UPtGa has no energy gap: it is a metal.

PtTh is a metal (E_g = 0 eV).

PrRu4Sb12 is a metal, with no energy gap.

Praseodymium orthochromite (PrCrO3) is a wide-gap material. Its energy gap is 3.2 eV.